Reported measurements

USi2 (I41/amd) by measurement -> unit cell a = 3.922 Å, c = 14.154 Å
ZnF2 (P42/mnm, rutile) by measurement -> unit cell a = 4.704 Å, c = 3.134 Å
Nb0.5Ta0.5S2 (R3m, 3-layer polytype) by measurement -> unit cell a = 3.34 Å, c = 17.83 Å
Bi4Ir (R-3m, 293 K) by measurement -> unit cell a = 26.567 Å, c = 7.016 Å, 31.76 Å³ per atom